Some typical values of the gap are 1.56 eV for PrLuSe3 and 11.0 eV for LiLuF4.